AgAl0.2Ga0.8O2's band gap is 2.31 eV.

The accepted value for the band gap of holmium oxide (Ho2O3) is 5.3 eV.

Sr2Cu(ClO)2 is a semiconductor. Its band gap is 2.0 eV.

The band gap of ScV0.2P0.8O4 is 4.18 eV.